Reported measurements

## Ga2S3 (Cc, 294 K)
Experimental results
unit cell: 21.34 Å³ per atom

## C6H7O3NS (Pca21, 120 K)
Experimental results
unit cell: a = 7.511 Å, b = 7.279 Å, c = 13.898 Å, 10.55 Å³ per atom

## NbCl4 (C2/m, powder)
Experimental results
unit cell: c = 8.128 Å

## LiEu2CI3N2 (Fd-3m, 293 K)
Experimental results
unit cell: a = 15.143 Å, 24.11 Å³ per atom

## EuCr2As2 (I4/mmm, powder, ThCr2Si2-type tetragonal, 300 K)
Experimental results
unit cell: a = 3.893 Å, c = 12.872 Å

## Mg3Ru2 (P4132, 293 K)
Experimental results
unit cell: a = 6.935 Å, 16.68 Å³ per atom

## GaH6CPO5F (P-1, 120 K)
Experimental results
unit cell: 9.04 Å³ per atom

## CeNi5Sn (P63/mmc)
Experimental results
unit cell: a = 4.905 Å, c = 19.731 Å, 14.68 Å³ per atom

## CaH6C2O7 (P-1)
Experimental results
unit cell: 10.15 Å³ per atom

## ZnCu2GeTe4 (I-42m, powder)
Experimental results
unit cell: c = 11.85 Å

## CuH8C3Br2N (P21/c, 293 K)
Experimental results
unit cell: 11.35 Å³ per atom

## Co0.1Bi2Se3 (R-3m, 295 K)
Experimental results
unit cell: a = 4.16 Å, c = 28.69 Å